The accepted value for the energy gap of yttrium scandium aluminum garnet (Y3Sc2Al3O12) is approximately 6.0 eV.

Chromium tantalate and Sr2WO5 have energy gaps of 2.82 and 4.0 eV, respectively.

Sr5Nb4O15 exhibits an energy gap of 4.04 eV.